For Ba2MgMoO6, E_g = 2.7 eV.

What is the band gap of Ba3Sc0.5In1.5O5Cu2S2? It is about 2.09 eV.